Bi2Fe4O9 has a 2.1 eV band gap. The band gap of BaFe4As12 is 0 eV, as it is metallic. Fe2O3 exhibits a band gap of 2.2 eV. Eg(CeFe4P12) = 0.13 eV.